The valence and conduction bands of BaFe₂S₃ are separated by 0.16 eV.

Ba₂V₂O₇ is known to have a bandgap of approximately 3.09 eV.

BaSi₂ exhibits a bandgap of about 1.3 eV.

KBa₂Ta₃O₁₀ exhibits a bandgap of 3.5 eV.